It takes 0.63 eV to lift an electron across the bandgap of samarium monotelluride.

Ba2CdTeO6 is a wide-gap material with a bandgap of approximately 3.3 eV.

Pb0.85Sn0.15Te is known to have a bandgap of around 0.11 eV.

The valence and conduction bands of Ca2CdTeO6 are separated by around 3.9 eV.